Experimental results

Cu2.9492Al0.9088Be0.142 (Fm-3m) | lab-measured | elastic constant C44 91 GPa
SnO2 (P42/mnm) | lab-measured | elastic constant C44 103 GPa
WSe2 (P63/mmc, few layer, 2H, 300 K) | lab-measured | elastic constant C44 18.6 GPa
MnAl2O4 (Fd-3m) | lab-measured | elastic constant C44 124.9 GPa
Ni (Fm-3m, 300 K) | lab-measured | elastic constant C44 124.2 GPa
NaF (Fm-3m) | lab-measured | elastic constant C44 28.22 GPa
ZnFe2O4 (Fd-3m, 0 K) | lab-measured | elastic constant C44 75.9 GPa
Li2O (Fm-3m, 300 K) | lab-measured | elastic constant C44 59 GPa